Band gap
- HfS1.81Te0.19: 0.88 eV
- S: 2.6 eV
- CdAl2S4: 4.2 eV
- Li2SnS3: 2.38 eV
- MnGa2S4: 3.47 eV
- Rb2Gd4Cu4S9: 1.94 eV